The accepted value for the band gap of CaMgZnN₂ is 2.45 eV. Another example is MgGa₂Se₄ (I-4), with a band gap of around 2.96 eV. Take the band gap of BaFMgBi to be 0.9 eV. How wide is the band gap in MgGeP₂? It's 2.0 eV. Consider LiMgBi, which has a band gap of 0.4 eV. It takes around 2.3 eV to lift an electron across the band gap of MgSnN₂. For Mg₂GeSe₄, the band gap is about 2.02 eV. With a band gap of 1.9 eV, MgB₇ is a semiconductor. LaMg₃ has a band gap of 0 eV. It is a metal. What is the band gap of MgSiN₂? It is around 5.6 eV.